Experimental results

[lab-measured] La(MnGe)2 (I4/mmm, 4.2 K): Saturation magnetisation per Mn atom (net ferromagnetic component only, 4.2 K, 1.5 T) of Fe-free LaMn2Ge2, the x = 0 end of the LaMn2-xFexGe2 series, along which it falls continuously with Fe content: value = 1.45 muB per Mn atom
[lab-measured] Mn3AlC (Pm-3m, 0 K): Net saturation moment per Mn atom of Mn3AlC at 0 K in its ferromagnetic state, from a saturation magnetisation of 99.6 emu/g: value = 1.2 muB per Mn atom
[lab-measured] Fe (Im-3m): Average local magnetic moment of a Mn solute atom in bcc Fe with 2.0 at.% Mn at room temperature (positive = parallel to the Fe magnetisation): value = 0.6 muB per Mn atom